Measured properties

According to lab measurements, Ca (Fm-3m, calorimetric) has a Debye temperature of 229 K.
According to lab measurements, Cu2.88Ag0.12SbSe4 (I-42m, 95.9% dense, elastic, 295 K) has a Debye temperature of 235 K.
In the laboratory, Sr2ZnSb2 (P63/mmc, polycrystal, elastic) shows a Debye temperature of 227 K.
According to lab measurements, TaSi2 (P6422, elastic) has a Debye temperature of 552 K.
In the laboratory, YNi2B2C (I4/mmm, calorimetric) shows a Debye temperature of 537 K.
In the laboratory, LuCoC2 (Amm2, orthorhombic CeNiC2-type, calorimetric) shows a Debye temperature of 444 K.
According to lab measurements, BaCeO3 (Pnma, polycrystal, calorimetric) has a Debye temperature of 365 K.
According to lab measurements, SiO2 (P3221, elastic) has a Debye temperature of 563 K.
According to lab measurements, Sr2CuTe0.2W0.8O6 (I4/m, calorimetric) has a Debye temperature of 343 K.
According to lab measurements, SrSnP (P4/nmm, tetragonal CaGaN type, calorimetric) has a Debye temperature of 246 K.
In the laboratory, Mn (I-43m, polycrystal, elastic) shows a Debye temperature of 485 K.
According to lab measurements, Ni2SiO4 (Fd-3m, elastic) has a Debye temperature of 708 K.